| Compound | Energy gap (eV) |
|---|---|
| BeGeN2 | 4.9 |
| CuNi(CN)4 | 2.7 |
| YN | 1.5 |
| Zn0.9Ga0.1N0.1O0.9 | 2.82 |
| ZrN | 0 |
| InN | 0.7 |
| SmHfO2N | 2.85 |
| Nb2N | 0 |
| BaMg3SiN4 | 4.0 |
| Sn3N4 | 1.55 |